BeSe is a wide-gap material. Its band gap is 4.2 eV.

Rb2MnP2Se6 exhibits a band gap of 2.41 eV.

What is the band gap of Cu6GeWSe8? It is around 1.59 eV.

What is the band gap of FeSe2? It is 0.9 eV.

Going from Fe0.17ZrSe2 to CuAlSe2, the band gap rises from 0.43 eV to 2.67 eV.